La₃WO₆Cl₃'s band gap is approximately 3.84 eV.

The band gap in ZnCaOS amounts to 3.7 eV.